CuGaS1.5Se0.5 is a semiconductor whose band gap is 2.29 eV.

The band gap of LiIn2CuSe4 (1.5 eV) is narrower than that of Cu2SiS3 (2.56 eV).

Cu2OSeO3 exhibits a band gap of 2.5 eV.